With a bandgap of approximately 2.29 eV, Pb2GeS4 is a semiconductor.

The valence and conduction bands of Bi2Te2S are separated by 0.22 eV.

Cs2InP2S7 is a wide-gap material with a bandgap of around 3.24 eV.

The accepted value for the bandgap of PbGa4S7 is about 3.08 eV.

SnS0.4Se1.6 possesses a bandgap of about 1.41 eV.

Cobalt phosphosulfide is characterized by a bandgap of 0.4 eV.

With a bandgap of 3.93 eV, Na2Ga2SiS6 is a wide-gap material.

The bandgap in NaAsS2 amounts to 2.23 eV.

La(OH)SO4 is an insulator whose bandgap is about 5.18 eV.

Ti5S is metallic, so its bandgap is 0 eV.